[experimental] YRhAl (Pnma, powder, orthorhombic TiNiSi-type, Pnma setting): unit cell = a = 6.854 Å, b = 4.179 Å, c = 7.929 Å
[experimental] TbMn6Sn6 (P6/mmm, powder, 295 K): unit cell = a = 5.53 Å, c = 9.02 Å
[experimental] Cs3CoBr5 (I4/mcm): unit cell = a = 9.46 Å, c = 15.04 Å, 37.39 Å³ per atom
[experimental] TlF (Pma2): unit cell = a = 5.175 Å, b = 6.092 Å, c = 5.488 Å, 21.63 Å³ per atom